GaTe
Gap: 1.66 eV

Te2Br
Gap: 0.6 eV

ZnGa2Te4
Gap: 1.35 eV

Sb2Te3
Gap: 0.3 eV

Tl2GeTe5
Gap: 0.17 eV

Zn2Te3O8
Gap: 3.75 eV